It takes 2.2 eV to lift an electron across the band gap of NaK3Sn3Se8.

Pd17Se15 is a metal ($E_g$ = 0 eV).

The conduction band of TlSe lies approximately 0.74 eV above its valence band.

CuCd2InSe4 has a band gap of about 1.05 eV.